The conduction band of NaInS0.5Se1.5 lies 2.48 eV above its valence band. Ga0.5In0.5As has a 0.72 eV bandgap.